La₄Re₆O₁₉
Gap: 0 eV

lanthanum lutetium oxide (LaLuO₃)
Gap: 5.6 eV

LaMg0.6667Ta0.3333O3
Gap: 4.6 eV

lanthanum tetraboride (LaB₄)
Gap: 0 eV

LaTl₃
Gap: 0 eV

LaSi₅
Gap: 0 eV